{"formula": "CoCrFeMnNi (Fm-3m, 300 K)", "source": "measured", "resistivity [μΩ cm]": 110}
{"formula": "SrIrO3 (Pnma, polycrystal, 300 K)", "source": "measured", "resistivity [μΩ cm]": 1500}
{"formula": "Ca(FeAs)2 (I4/mmm, in the basal plane, 295 K)", "source": "measured", "resistivity [μΩ cm]": 232}
{"formula": "Ti2Co (Fd-3m, 300 K)", "source": "measured", "resistivity [μΩ cm]": 77}